The band-gap energy is 1.88 eV for Cu2CdGeS3.2Se0.8, 0.86 eV for Ge0.8Si0.2, 0 eV for Co2MnGe and 0.54 eV for dimagnesium germanide (Mg2Ge).